| composition | unit cell, lab-measured |
|---|---|
| BaZnSO (Cmcm, 240 K) | a = 3.962 Å, b = 12.854 Å, c = 6.117 Å, 19.47 Å³ per atom |
| Sr0.93Ca0.07Co2Ge2 (I4/mmm) | a = 4.064 Å, c = 10.63 Å |
| Zn4CdS5 (F-43m) | a = 5.49 Å |
| Ho4CdPd (F-43m, powder) | a = 13.576 Å |
| UH16C5S2N2O11 (P-1, 150 K) | 8.99 Å³ per atom |
| Cu0.675Ga0.645Ge0.345S2 (I-42d) | a = 5.324 Å, c = 10.226 Å |
| Mo0.2Ta0.8S2 (R3m, 3-layer polytype) | a = 3.262 Å, c = 18.2 Å |
| C6H21BN3P (Cc, 158 K) | a = 12.996 Å, b = 11.174 Å, c = 7.679 Å |
| Th2Fe17 (R-3m) | a = 8.578 Å, c = 12.476 Å, 13.95 Å³ per atom |
| BaZrO3 (Pm-3m, powder, cubic perovskite, 295 K) | a = 4.19 Å |
| AgHgSI (Pmma) | a = 10.159 Å, b = 4.648 Å, c = 9.849 Å |
| TiCl2 (P-3m1) | a = 3.56 Å |
| LiZnP (F-43m) | a = 5.779 Å |
| Cs2MoS4 (Pnma) | a = 10.048 Å, b = 7.246 Å, c = 12.783 Å, 33.24 Å³ per atom |
| AgBiP2Se6 (R-3, powder) | a = 6.644 Å, c = 39.636 Å |
| Sn2OF2 (C2/m) | 18.87 Å³ per atom |
| CrO2 (P42/mnm, powder, rutile) | a = 4.423 Å, c = 2.918 Å |
| C7H8CuIN2O (P-1, 153 K) | 11.18 Å³ per atom |
| Cs2PO3F (Pnma, 240 K) | a = 8.308 Å, b = 6.381 Å, c = 11.036 Å |
| KH3C4O4 (Pbcm, 15 K) | a = 4.508 Å, b = 7.703 Å, c = 15.923 Å, 11.52 Å³ per atom |
| Mn0.1Fe0.9NiGe (P63/mmc, 300 K) | a = 4.041 Å, c = 5.105 Å |
| C14H8Fe2N6O4S4 (P-1, 273 K) | a = 7.395 Å, b = 8.274 Å, c = 9.153 Å |
| WO3 (P21/c, powder, monoclinic, P21/n setting) | a = 7.297 Å, b = 7.528 Å, c = 7.68 Å |
| MoPb2O5 (C2/m, 293 K) | 17.19 Å³ per atom |
| YAl (Cmcm) | a = 3.884 Å, b = 11.522 Å, c = 4.385 Å |
| HgC5NH3Br2Cl2 (P21/c, 293 K) | 17.93 Å³ per atom |
| La6OsI10 (P-1, 293 K) | 41.38 Å³ per atom |
| Na0.5Bi0.5WO4 (I41/a, tetragonal scheelite) | a = 5.282 Å, c = 11.5 Å |
| C6H7O2N3 (P212121, 100 K) | a = 3.668 Å, b = 10.177 Å, c = 17.203 Å, 8.92 Å³ per atom |
| NiS1.53Se0.47 (Pa-3, 292 K) | a = 5.753 Å |
| HgTe (F-43m) | a = 6.46 Å, 33.70 Å³ per atom |
| Cu3Bi6S10I (Pnma, 296 K) | a = 17.476 Å, b = 4.008 Å, c = 27.391 Å, 23.98 Å³ per atom |